Lu₂O₃
Forbidden gap: 5.5 eV

La₂Sn₂O₇
Forbidden gap: 4.5 eV

SmOCl
Forbidden gap: 4.74 eV

Zn0.24Ga0.76N0.76O0.24
Forbidden gap: 2.78 eV

Bi₁₂TiO₂₀
Forbidden gap: 3.1 eV

LiBiO₃
Forbidden gap: 1.63 eV